Zn4B6O13 is an insulator whose band gap is approximately 5.8 eV. Consider ZnDy2S4, which has a band gap of 3.1 eV. Take the band gap of Zn0.59Be0.41Se to be 3.64 eV. Zn0.97Cd0.03Se possesses a band gap of about 2.66 eV. BaZnSnSe4 possesses a band gap of 1.88 eV. ZnSnP2 (chalcopyrite) has a 1.66 eV band gap. How wide is the band gap in Cd0.877Zn0.123Te? It's 1.58 eV. MgZn3Te4 possesses a band gap of approximately 2.4 eV. Another example is Na6ZnSe4, with a band gap of approximately 3.0 eV. The accepted value for the band gap of Cd0.908Zn0.092Te is around 1.56 eV.